Eg(NaIn₅S₈) = 2.4 eV. With a band gap of 1.89 eV, Ga0.85In0.15Se is a semiconductor. In₂Ge₂O₇ is a wide-gap material with a band gap of approximately 4.43 eV. The band gap of InTe is 0.22 eV.